Bi₂GaNbO₇ possesses a gap of 2.75 eV.

YGa₂ is a metal, with no gap.

How wide is the gap in cadmium selenogallate (CdGa₂Se₄)? It's approximately 2.43 eV.

Cu₂Ga₄Te₇ has a gap of around 1.04 eV.

GaInO₃'s gap is around 3.3 eV.

Cu0.645Ga0.615Ge0.38S2 is a semiconductor whose gap is around 2.28 eV.

BGGSe (BaGa₂GeSe₆) is a semiconductor whose gap is 2.22 eV.

Nb₃Ga has a gap of 0 eV. It is a metal.

Consider copper gallium disulfide, which has a gap of 2.43 eV.

It takes around 2.58 eV to lift an electron across the gap of Dy₄GaSbS₉.